MnCu₂GeSe₄ exhibits a band gap of 1.48 eV.

The band gap in MnAs₃H₄S₆N amounts to 2.08 eV.

Manganese (Mn) is a metallic conductor, and has no band gap.

For Tl₂Mn₂O₇, the band gap is 1.6 eV.

Hg0.85Mn0.15Se has a 0.41 eV band gap.

The accepted value for the band gap of calcium manganate is 1.55 eV.

For Cu2.05Mn0.98Sn0.99Se4, the band gap is about 1.21 eV.

MnZn(GeN₂)₂ is a semiconductor. Its band gap is approximately 2.6 eV.

The band gap in Zn0.9Mn0.1Ga2Se4 amounts to 2.34 eV.

The band gap of manganese phosphide (MnP) is 0 eV, as it is metallic.